dimolybdenum nitride
Bandgap: 0 eV

MoC0.5B0.5
Bandgap: 0 eV

AlBMo
Bandgap: 0 eV

Mo6I2S6
Bandgap: 0 eV

BaYSi4N7
Bandgap: 4.9 eV

Na2H3C3N3O4
Bandgap: 5.06 eV